Take the band gap of Ag2SnTe3 to be around 0.08 eV.

Bi2Te1.584S1.416 possesses a band gap of 0.2 eV.